Values from experiment

CuH9C4SCl (P21/c, 118 K) | measured | unit cell 9.7 Å³ per atom
Ti0.836Ga0.164O2 (I41/amd, film) | measured | unit cell a = 3.78 Å, c = 9.45 Å
Ba4CeMn3O12 (R-3m) | measured | unit cell a = 5.8 Å, c = 28.61 Å, 13.9 Å³ per atom
CsCdCl3 (Pm-3m) | measured | unit cell a = 5.2 Å, 28.1 Å³ per atom
C7H7NO3S (P-1, 120 K) | measured | unit cell a = 6.15 Å, b = 7.86 Å, c = 7.99 Å
NiFe2O4 (Fd-3m, nanostructure, 300 K) | measured | unit cell a = 8.31 Å
Ba2GdInTe5 (Cmc21, 153 K) | measured | unit cell a = 4.5 Å, b = 20.06 Å, c = 14.08 Å, 35.3 Å³ per atom
MnSiN2 (Pna21, powder, orthorhombic wurtzite-derived (beta-NaFeO2 type), Pna21 setting, 295 K) | measured | unit cell a = 5.27 Å, b = 6.52 Å, c = 5.07 Å
Cs2TiI6 (Fm-3m) | measured | unit cell a = 11.5 Å
SrMn5S6O24 (P-3) | measured | unit cell a = 14.59 Å, c = 7.52 Å, 12.8 Å³ per atom
CuNi(CN)4 (Cmcm, powder, 295 K) | measured | unit cell c = 6.18 Å
Rb2KAlF6 (Fm-3m, elpasolite (ordered double perovskite), 293 K) | measured | unit cell a = 8.69 Å